| Material | Eg (eV) |
|---|---|
| Se0.5Te0.5 | 0.75 |
| SnSe0.7Te0.3 | 0.64 |
| Sr2CdTeO6 | 3.8 |
| SrGa2Te4 | 0.93 |
| europium monotelluride (EuTe) | 2.0 |
| Ag2GeTe3 | 0.25 |